Rh2Sr is a metal (Eg = 0 eV).

For Ba0.6Sr0.4TiO3, the gap is around 3.1 eV.

SrC6 is a metal (Eg = 0 eV).

With a gap of about 3.76 eV, SrSn(PO4)2 is a wide-gap material.

For SrBi2Nb2O9, Eg = 3.43 eV.

The valence and conduction bands of SrGa2Te4 are separated by approximately 0.93 eV.

Consider Sr2CuO3, which has a gap of approximately 1.5 eV.

Sr2CdTeO6 has a gap of about 3.8 eV.

For Sr2MgMoO6, Eg = 2.7 eV.

Sr2V2Se3O13 (Eg = 2.96 eV) is a semiconductor.